cadmium tellurite (CdTeO₃)
Forbidden gap: 3.9 eV

lanthanum tritelluride (LaTe₃)
Forbidden gap: 0 eV